The conduction band of Ca2.5Sr0.5Ti2O7 lies 3.9 eV above its valence band. SrNb₂V₂O₁₁ is a semiconductor with a forbidden gap of about 2.01 eV. Another example is cerium niobate, with a forbidden gap of 3.25 eV. Eg(CsPbCO₃F) = 4.15 eV. For LiH₃(SeO₃)₂, the forbidden gap is 4.9 eV. The valence and conduction bands of Bi0.6Dy0.4VO4 are separated by about 2.62 eV. Another example is SnWO₄ (α), with a forbidden gap of about 1.7 eV. BaLa₂Ti₃O₁₀ is a wide-gap material. Its forbidden gap is 3.33 eV. Y₂Mo₄O₁₅ has a wider forbidden gap (3.5 eV) than BiSnSbO₆ (2.83 eV).